Measured properties

When Gd0.8Y0.2PtMg (P-62m) is measured, the unit cell is a = 7.357 Å, c = 4.083 Å. Researchers measured Zn2PHO5 (P-1, powder) and found that its unit cell is a = 5.554 Å, b = 5.699 Å, c = 6.473 Å. When C9H15NO7S (P1, 150 K) is measured, the unit cell is 8.82 Å³ per atom. Researchers measured Fe2SiO4 (Pnma, 153 K) and found that its unit cell is a = 10.46 Å, b = 6.082 Å, c = 4.815 Å, 10.94 Å³ per atom. When Al2Si2PbO8 (C2/c, 293 K) is measured, the unit cell is b = 13.043 Å. Researchers measured Ti2O3 (R-3c) and found that its unit cell is a = 5.149 Å, c = 13.642 Å, 10.44 Å³ per atom. Researchers measured MgV2PbO7 (P21/c) and found that its unit cell is 13.30 Å³ per atom. Researchers measured ErBi2IO4 (P4/mmm) and found that its unit cell is a = 3.89 Å, c = 9.554 Å, 18.07 Å³ per atom. When TiClO (Pmmn) is measured, the unit cell is a = 3.365 Å. When Ti0.66Cr0.34B2 (P6/mmm) is measured, the unit cell is a = 3.008 Å, c = 3.171 Å. Researchers measured Y2Si3Rh (P63/mmc) and found that its unit cell is a = 8.086 Å, c = 7.829 Å. When MnO (Fm-3m) is measured, the unit cell is a = 4.446 Å, 10.99 Å³ per atom. When NdSnPt (Pnma, powder) is measured, the unit cell is a = 7.372 Å, b = 4.6 Å, c = 7.996 Å. When TbGd(PO4)2 (I41/amd) is measured, the unit cell is a = 6.945 Å, c = 6.068 Å. Researchers measured HgPt2Se3 (C2/m) and found that its unit cell is 23.82 Å³ per atom. When Pr5Si3N9 (Cmce, 293 K) is measured, the unit cell is a = 10.512 Å, b = 11.243 Å, c = 15.773 Å, 13.71 Å³ per atom.